composition	unit cell (lab-measured)
KSbO3 (R-3, powder)	c = 18.213 Å
C9H5BrNO2 (P21/c, 300 K)	11.16 Å³ per atom
IrPb (P63/mmc)	a = 3.993 Å, c = 5.566 Å, 19.21 Å³ per atom
KYbS2 (R-3m)	a = 3.962 Å
Ta2Zn3O8 (C2/c)	12.26 Å³ per atom
CuCl2 (C2/m)	21.92 Å³ per atom
SrCo2Al9 (P6/mmm)	a = 7.899 Å, c = 3.916 Å
H11C3IN2 (P21/c, 100 K)	10.55 Å³ per atom
Mn2Sb (P4/nmm, tetragonal Cu2Sb-type)	a = 4.078 Å, c = 6.557 Å
C3H7O2N (P-1)	9.91 Å³ per atom
ZnNd0.05Fe1.95O4 (Fd-3m, doped, cubic spinel)	a = 8.45 Å
C (Fm-3, 296 K)	a = 14.26 Å, 12.08 Å³ per atom